Experimental results

According to lab measurements, Ge0.10Sn0.90S (Pnma, nanostructure, diffuse reflectance) has a smallest direct gap of 1.24 eV.

In the laboratory, Si0.059Ge0.926Sn0.015 (Fd-3m, diamond-type random alloy, photoreflectance, 300 K) shows a smallest direct gap of 0.91 eV.

In the laboratory, CrAgSe2 (R3m, film, 100 nm, optical absorption edge) shows a smallest direct gap of 0.84 eV.

In the laboratory, Cu2SrSiS4 (P31, powder, diffuse reflectance) shows a smallest direct gap of 3.4 eV.

In the laboratory, HfNCl (R-3m, powder, optical spectroscopy) shows a smallest direct gap of 4.0 eV.

According to lab measurements, GeS0.39Se0.61 (Pnma, room-temperature absorption) has a smallest direct gap of 1.35 eV.

In the laboratory, Ga1.9Fe0.1O3 (C2/m, film, optical transmission) shows a smallest direct gap of 4.67 eV.

According to lab measurements, ScCuS2 (P3m1, optical absorption) has a smallest direct gap of 2.3 eV.